Consider Al2Te3, which has a gap of 2.5 eV. In2Cu0.9AgTe4 is a semiconductor. Its gap is 0.89 eV. TlFeTe2 has a gap of around 0.42 eV. It takes about 2.6 eV to lift an electron across the gap of Hg3Te2UCl6. Cd0.9432Zn0.0568Te (Eg = 1.55 eV) is a semiconductor. Eg(Pb0.93Sn0.07Te) = 0.16 eV.